HfS1.66Se0.34
Gap: 1.73 eV

hafnium(IV) oxide (HfO2)
Gap: 5.8 eV